Values from experiment

By experiment, one obtains for C7H10O5 (P1, 6-layer polytype, 100 K) a unit cell of a = 5.039 Å, b = 5.402 Å, c = 7.586 Å. By experiment, one obtains for Li2Mn(SO4)2 (P21/c, powder) a unit cell of a = 4.993 Å, b = 8.341 Å, c = 8.859 Å. Measurements on NiSbS (P213) yield a unit cell of a = 5.91 Å, 17.20 Å³ per atom. Measurements on ZnAu (Pm-3m) yield a unit cell of a = 3.147 Å, 15.58 Å³ per atom. Measurements on NdAl1.11Si0.89 (I41/amd) yield a unit cell of a = 4.203 Å, c = 14.465 Å. By experiment, one obtains for ZrRh3 (Pm-3m) a unit cell of a = 3.887 Å, 14.68 Å³ per atom. By experiment, one obtains for NiS2 (Pa-3, 295 K) a unit cell of a = 5.686 Å, 15.32 Å³ per atom. By experiment, one obtains for Dy2H4S3O12 (C2/c, 296 K) a unit cell of 11.86 Å³ per atom. By experiment, one obtains for MgP4H20C6N2O12 (P21/c, 296 K) a unit cell of 8.51 Å³ per atom. Measurements on Nb6.33Fe6.67 (R-3m) yield a unit cell of a = 4.926 Å, c = 26.8 Å. Measurements on NdBi2BrO4 (P4/mmm) yield a unit cell of a = 3.928 Å, c = 9.219 Å, 17.78 Å³ per atom. Measurements on HfRh (Pm-3m) yield a unit cell of a = 3.227 Å, 16.80 Å³ per atom. By experiment, one obtains for CuAl0.2Ga0.8Te2 (I-42d, film) a unit cell of c = 12.006 Å. Measurements on C7H8N4S (P21, 5-layer polytype, 296 K) yield a unit cell of a = 4.472 Å, b = 5.353 Å, c = 17.573 Å. By experiment, one obtains for WS1.8Se0.2 (P63/mmc) a unit cell of c = 12.464 Å. By experiment, one obtains for KClO3 (P21/m) a unit cell of a = 4.657 Å, b = 5.591 Å, c = 7.099 Å.